Ag₂SO₄
Band gap: 3.86 eV

CsAgSe₄
Band gap: 1.63 eV

Ag₃CuS₂
Band gap: 1.05 eV

Ag₃AuTe₂
Band gap: 0.58 eV